The valence and conduction bands of Mg₃P₂ are separated by 1.6 eV. FeSi₄P₄ is a semiconductor. Its band gap is approximately 1.18 eV. AgBi(PSe₃)₂ (Eg = 1.4 eV) is a semiconductor. For TlSbP₂Se₆, the band gap is 1.68 eV. BaRh₂P₂ is a metal (Eg = 0 eV). Ga1.04In0.96P2 is a semiconductor with a band gap of 1.9 eV. The accepted value for the band gap of InAs0.66P0.34 is about 0.7 eV. Consider Rb₆(PS₅)(P₂S₁₀), which has a band gap of 2.3 eV. Consider MgGeP₂, which has a band gap of 2.0 eV. The valence and conduction bands of ZnP₂ (P41212) are separated by approximately 2.21 eV.